[measured] Ni (Fm-3m, face-centered cubic, calorimetric): Debye temperature = 450 K
[measured] As2Te3 (C2/m, polycrystal, calorimetric): Debye temperature = 179 K